The valence and conduction bands of Al4SiC4 are separated by approximately 2.5 eV. Cu4Al3 is a metal, with no bandgap.